By experiment, one obtains for Sr (Fm-3m, with the zero-point energy taken out) a cohesive energy of 1.7 eV per atom.